formula, source, unit cell
"Mn0.99Li0.01Te (P63/mmc, 290 K)", experimental, "a = 4.136 Å, c = 6.708 Å"
"Cu2C6O5N2H2 (C2/c, 293 K)", experimental, 13.03 Å³ per atom
"YNiGe3 (Cmmm, powder, orthorhombic SmNiGe3-type, Cmmm setting, 300 K)", experimental, "a = 4.054 Å, b = 21.52 Å, c = 4.062 Å"
"LiFeP2O7 (P21, powder)", experimental, "a = 4.809 Å, b = 8.057 Å, c = 6.928 Å"
"Dy2Ni2Ga (Immm, polycrystal)", experimental, a = 4.174 Å
Cd2NF (Fm-3m), experimental, a = 4.705 Å
"SrIrP (P213, powder)", experimental, a = 6.325 Å
NaScCl4 (Pbcn), experimental, "a = 6.188 Å, b = 15.543 Å, c = 6.367 Å, 25.52 Å³ per atom"
Cd2GaAgS4 (Pmn21), experimental, "a = 8.139 Å, b = 6.939 Å, c = 6.601 Å"
Nb3.16Pt0.84 (Pm-3n), experimental, a = 5.173 Å
"C10H2F2O2S2 (P21/c, 100 K)", experimental, "a = 3.89 Å, b = 16.656 Å, c = 14.363 Å"
U (Cmcm), experimental, "a = 2.852 Å, b = 5.865 Å, c = 4.945 Å, 20.68 Å³ per atom"